The accepted value for the band gap of NaIn₅S₈ is approximately 2.4 eV. NaSnP is a semiconductor whose band gap is approximately 0.95 eV.